Gap
- Cd5Te4Se: 1.43 eV
- CdSiP2: 2.2 eV
- Zn0.83Cd0.17Se: 2.49 eV
- K2Cd(SeO3)2: 4.77 eV
- Li4CdGe2S7: 3.6 eV
- SrCdSnS4: 2.05 eV